Table 7. Band gap of some solids
Material	Eg (eV)
cuprous bromide (CuBr)	2.99
Ba3Sc1.5In0.5O5Cu2S2	2.8
YbAgCu4	0
Cu3YTe3	0.72
Rb2TiCu2S4	2.19
copper(II) niobate	1.9